Laboratory data

[measured] C17H11S2 (C2/m, 150 K): unit cell = 11.16 Å³ per atom
[measured] Sm2.022Si2Mg0.978 (P4/mbm): unit cell = a = 7.279 Å, c = 4.282 Å
[measured] Cu3Pd (Pm-3m): unit cell = a = 3.69 Å, 12.56 Å³ per atom
[measured] Sr2BN2Cl (Pnma): unit cell = a = 12.408 Å, b = 4.161 Å, c = 9.17 Å
[measured] C6H10N2Br2 (P-1): unit cell = a = 4.52 Å, b = 6.13 Å, c = 8.88 Å
[measured] C16H10HgN4S4 (C2, 105 K): unit cell = 12.51 Å³ per atom
[measured] Mo5Si3 (I4/mcm, powder, tetragonal D8m (W5Si3 type), 300 K): unit cell = a = 9.648 Å, c = 4.903 Å
[measured] Eu2CuO4 (I4/mmm, powder): unit cell = a = 3.901 Å, c = 11.903 Å
[measured] Tb2Ge2O7 (P41212): unit cell = a = 6.856 Å, c = 12.47 Å
[measured] C8H12O2S (P21, 150 K): unit cell = 9.14 Å³ per atom
[measured] BaNb2O6 (C2221): unit cell = a = 7.88 Å, b = 12.215 Å, c = 10.292 Å, 13.76 Å³ per atom
[measured] B5H4NO10 (P21/c): unit cell = 10.44 Å³ per atom
[measured] Fe3N (P6322): unit cell = a = 4.668 Å, c = 4.362 Å, 10.29 Å³ per atom
[measured] RbEr2Ag3Te5 (Cmcm, 295 K): unit cell = a = 4.493 Å, b = 16.069 Å, c = 18.22 Å
[measured] LiMoP2O7 (P21): unit cell = 12.40 Å³ per atom
[measured] Tm5Pt2In4 (Pbam, polycrystal, 295 K): unit cell = c = 3.578 Å